Copper aluminum telluride (CuAlTe2) is a semiconductor whose band gap is around 2.06 eV.

Bi1.5Sb0.5Te1.7Se1.3 exhibits a band gap of about 0.24 eV.

The conduction band of LiGa0.55In0.45Te2 lies 1.84 eV above its valence band.

For Hg3Te2Cl2, the band gap is 2.63 eV.

Hg3In2Te6 exhibits a band gap of 0.72 eV.

For CuTeBr, the band gap is 1.4 eV.